| Compound | $E_g$ (eV) |
|---|---|
| Ba₂SnSe₃F₂ | 2.49 |
| CdF₂ | 8.0 |
| Bi₇O₅F₁₁ | 4.05 |
| K₂Pb₃C₃O₉F₂ | 4.32 |
| LaS0.813Se0.187F | 2.53 |
| KCdCO₃F | 5.11 |